Y₃Si₅N₉O has a band gap of 4.0 eV. RuSi0.5Ge0.5 is a narrow-gap material. Its band gap is 0.2 eV.